Measured properties

CrGe (P213): Lowest temperature at which neutron diffraction looked for, and did not find, magnetic order of the Cr moments in CrGe (an upper bound on any ordering temperature, not a transition) | experimental | value 4.2 K
CoPt3 (Pm-3m): Approximate temperature at which the low-field magnetization passes through a maximum in ordered CoPt3 with half of the Co replaced by Mn (Mn0.5Co0.5Pt3); this is a peak in the magnetization-temperature curve, not the Curie point | experimental | value 60 K
NbSe2 (P63/mmc): Superconducting transition temperature of 2H-NbSe1.8S0.2 (10% of Se replaced by S, about 150 ppm Fe), down from 7.2 K without S | experimental | value 6.2 K
VCl3 (R-3, film, 1 layer): Néel temperature (canted antiferromagnetic order) of a single VCl3 layer on NbSe2, lower than the 20 K quoted for bulk VCl3 | experimental | value 16 K
Ca3MnCoO6 (R-3c, powder): Néel temperature of spiral antiferromagnetic order in Ca3NiMnO6, the end member with all Co of Ca3CoMnO6 replaced by Ni (x = 1) | experimental | value 19 K
MnP (Pnma, film): Curie temperature (paramagnetic to ferromagnetic order) of a strained MnP film of upright nanorods about 100 nm long and 50 nm wide on Si(100); approximate, lower than the 292 K of bulk MnP, which the authors ascribe to strain, rod shape and surfaces together | experimental | value 279 K
Cs(MnP)2 (I4/mmm, powder): Temperature below which muon spin precession shows quasi-static long-range antiferromagnetic order in CsMn2P2 (C-type according to neutron diffraction, whose faster time scale sees that order up to at least 300 K) | experimental | value 64 K
Fe3Si (Fm-3m, polycrystal): Ferromagnetic Curie temperature of Fe1.5Co1.5Si (half of the Fe in Fe3Si replaced by Co), the maximum of the series | experimental | value 1069 K
Mn2AlB2 (Cmmm): Néel temperature: antiferromagnetic order sets in on cooling below this temperature | experimental | value 313 K
AgCrS2 (R3m, powder): Curie-Weiss temperature of the paramagnetic susceptibility (not an ordering temperature); the negative sign means the net Cr-Cr exchange is antiferromagnetic | experimental | value -55 K
Fe2N (Pbcn, film, 120 nm): Curie temperature (weak itinerant ferromagnetic order) of a 120 nm polycrystalline ζ-Fe2N film, higher than the 4 K quoted for bulk ζ-Fe2N from a separate study | experimental | value 35 K
Al(FeB)2 (Cmmm, powder): Ordering temperature (within 20 K) of the antiferromagnetic component that cants the ferromagnetic moments, with Mn on 19% of the Fe sites | experimental | value 80 K
FePt (P4/mmm, film): Curie temperature of chemically ordered L10 FePt, below which it is ferromagnetic (Fe spins parallel); approximate value for a 100 nm film | experimental | value 783 K
BaTiO3 (Amm2, powder): Temperature of the transition from the rhombohedral ferroelectric to the orthorhombic ferroelectric phase, on heating, of BaTiO3 with 5% of the Ba replaced by Pb; Pb lowers it from the 206 K measured for undoped BaTiO3 in the same work | experimental | value 165 K
Cr2CuSe4 (Fd-3m, powder): Antiferromagnetic (Néel) ordering temperature of Cu1-xZnxCr2Se4 with 80 to 90% of the Cu replaced by Zn (x = 0.80 to 0.90 in steps of 0.02), from the peak in magnetisation against temperature; approximate, and the same for all six compositions | experimental | value 22 K
Fe3Si (Fm-3m): Curie temperature (approximate) of D03 Fe3Si, below which the Fe spins are ordered ferromagnetically (parallel) | experimental | value 840 K
MnSb (P63/mmc, polycrystal): Ferromagnetic Curie temperature (approximate) of undoped MnSb, the reference for the Cr-substituted series Mn1-xCrxSb (x = 0) | experimental | value 600 K
Zn(FeO2)2 (Fd-3m): Approximate Curie-Weiss temperature of ZnFe2O4 (negative means net antiferromagnetic exchange between Fe spins) | experimental | value -25 K
Hf (P63/mmc): Temperature at which hafnium (3.12 wt% Zr) transforms from hcp (stable below) to bcc (stable above), with no applied pressure | experimental | value 2012 K
MoTe2 (P21/m): Temperature of the structural transition from monoclinic 1T' to polar orthorhombic Td stacking in MoTe2-xSex with x = 0.07 (3.5% of Te replaced by Se); mean of the resistivity kinks on cooling (262 K) and heating (292 K), against 252 K undoped | experimental | value 277 K
TiAu (Pmma, polycrystal): Antiferromagnetic Néel temperature under 2.2 GPa of quasi-hydrostatic pressure, the lowest point of a diamond-anvil series to 26.7 GPa | experimental | value 30.7 K
Sm (R-3m): Néel temperature (antiferromagnetic order) of the hexagonal-site sublattice in a 500 nm thick (0001) Sm film | experimental | value 106 K
SrFeO3 (Pm-3m): Spin-glass transition temperature with half of the Fe in SrFeO3 replaced by Mn (cubic, oxygen-deficient sample) | experimental | value 25 K
Fe5SiB2 (I4/mcm, polycrystal): Ferromagnetic Curie temperature of Fe4MnSiB2 (Mn in place of 20% of the Fe), 14 K below the literature value of 784 K for unsubstituted Fe5SiB2 | experimental | value 770 K